By experiment, one obtains for Ti6O (P-31m) a unit cell of a = 5.13 Å, c = 4.74 Å, 15.43 Å³ per atom.